With a bandgap of about 2.26 eV, ZnEuGeS4 is a semiconductor.

Ba0.999Eu0.001ClI is an insulator. Its bandgap is 6.26 eV.